CsZnErSe₃
Band gap: 2.63 eV

CsCe₂CuSe₄
Band gap: 1.55 eV

CsSc(SeO₃)₂
Band gap: 5.2 eV

CsPbBr0.6Cl2.4
Band gap: 2.79 eV